Laboratory data

compound, source, thermal conductivity of the isotopically enriched crystal [W/(m K)]
"BN (P63/mmc, nanostructure, 1 layer, in the basal plane, 295 K)", experimental, 958